For Ca(ZnSb)₂, the bandgap is 0.26 eV. It takes about 0.09 eV to lift an electron across the bandgap of Sb2Se1.5Te1.5. How wide is the bandgap in Gd₂FeSbO₇? It's approximately 2.15 eV. Consider Cu2.95SbSe4, which has a bandgap of 0.29 eV. The bandgap of YbOs₄Sb₁₂ is 0 eV, as it is metallic. For Bi(SbTe₂)₃, the bandgap is 0.17 eV.